Tl2Au4S3 is characterized by a gap of about 1.63 eV.

The gap of In2Au is 0 eV, as it is metallic.

K2Au4CdS4 is a semiconductor. Its gap is 2.79 eV.

AuIn5Te8 exhibits a gap of 0.77 eV.

BaAu2S2 has a 2.49 eV gap.

Eg(gold monoselenide) = 0.6 eV.